$E_g$(Cs₃Sb₂I₉) = 2.04 eV. ErPdSb possesses a bandgap of approximately 0.28 eV. Bi0.3Sb1.7Te3 is characterized by a bandgap of 0.2 eV. The accepted value for the bandgap of Al0.4Ga0.6Sb is around 1.16 eV. Sr₂Sb₂O₇ is a wide-gap material whose bandgap is around 4.0 eV. Na₃Sb is characterized by a bandgap of 1.1 eV. Mg₃Sb₂ exhibits a bandgap of about 0.82 eV. It takes 0.69 eV to lift an electron across the bandgap of CoSbS. CuSbS₂ is a semiconductor whose bandgap is 1.5 eV. Take the bandgap of Bi1.5Sb0.5YO4Cl to be about 2.1 eV.